LaCu2Si2 has a forbidden gap of 0 eV. It is a metal.

The forbidden gap in iron monosilicide (FeSi) amounts to around 0.06 eV.

Zinc orthosilicate (Zn2SiO4) exhibits a forbidden gap of about 5.4 eV.

Ca3SiO possesses a forbidden gap of around 0.87 eV.